K2HC3N3O3 ($E_g$ = 4.94 eV) is a wide-gap material. Lithium phosphate (Li3PO4)'s energy gap is 8.0 eV.